ZnCN2 is known to have a gap of about 4.32 eV. Cu(NCS)2 is characterized by a gap of 1.3 eV. Ba3N has a gap of 0 eV. It is a metal. What is the gap of Ni3ZnN? It has none, as it is a metal. SrSiN2 exhibits a gap of 4.2 eV. Consider ThNCl, which has a gap of about 3.79 eV.